LaRu3Si2 is metallic, so its forbidden gap is 0 eV. For Os2Si3, Eg = 2.3 eV. The forbidden gap of CeRuSi is 0 eV, as it is metallic. Ni2Si has no forbidden gap: it is a metal. ThIrSi is metallic, so its forbidden gap is 0 eV. The conduction band of Ca6SiGeO2 lies approximately 0.84 eV above its valence band. What is the forbidden gap of CeCo9Si4? It has none, as it is a metal. The forbidden gap of MgY6Si2S14 is 2.26 eV. Another example is Mn15Si26, with a forbidden gap of 0.7 eV. Consider Al4SiO8, which has a forbidden gap of approximately 7.7 eV.